Take the gap of bismuth telluride (Bi2Te3) to be 0.15 eV.

Li2TeS3 is characterized by a gap of around 1.95 eV.

How wide is the gap in Cd0.9Zn0.1Te? It's 1.57 eV.

Ditellurium bromide (Te2Br) possesses a gap of around 0.6 eV.

Chromium(II) telluride (CrTe) has no gap: it is a metal.

Nb3Te is a metallic conductor, and has no gap.